Values from experiment

Researchers measured Ca3Co2O6 (R-3c, Ca3Co2O6-type chain structure) and found that its saturation moment per atom is 0.44 μB. When CoNi3 (Fm-3m) is measured, the saturation moment per atom is 0.96 μB. When CuFeSb (P4/nmm, polycrystal, 2 K) is measured, the saturation moment per atom is 0.57 μB. When Sc0.83Nb0.17Fe2 (P63/mmc, 4 K) is measured, the saturation moment per atom is 0.82 μB.